Band gap
- Cu0.75Ni0.25: 0 eV
- Cu(OH)Cl: 2.4 eV
- cesium tribromocuprate(II): 1.8 eV
- Cu3O4V: 1.17 eV
- Cu3AsS3: 1.0 eV
- EuErCuSe3: 1.79 eV
- Cu3NaSn2O6: 2.2 eV
- SrScCuS3: 2.24 eV
- copper(I) iodide (CuI): 3.0 eV
- Cu3LuS3: 1.5 eV